Measured properties

When ZnSe (F-43m, polycrystal, at 10500 nm, 293 K) is measured, the refractive index is 2.4033.
When MnCl2 (R-3m, powder, at 589 nm, along c) is measured, the refractive index is 1.622.
When KGd(WO4)2 (C2/c, at 1060 nm, middle principal value) is measured, the refractive index is 2.01.
When GaN (P63mc, in the basal plane, 300 K) is measured, the refractive index is 2.29.
Researchers measured SiO2 (Cc, at 589 nm, middle principal value) and found that its refractive index is 1.472.
Researchers measured Sr0.191Ca0.809SiO3 (C2/c, at 589 nm, greatest principal value) and found that its refractive index is 1.651.
When LiYF4 (I41/a, at 1020 nm, in the basal plane) is measured, the refractive index is 1.4483.
Researchers measured CdGeAs2 (I-42d, at 11000 nm, along c) and found that its refractive index is 3.5896.
Researchers measured CuGa0.95In0.05Se2 (I-42d, at 886 nm, chalcopyrite, in the basal plane, 300 K) and found that its refractive index is 2.904.
When BaTiS3 (P63/mmc, along c) is measured, the refractive index is 3.37.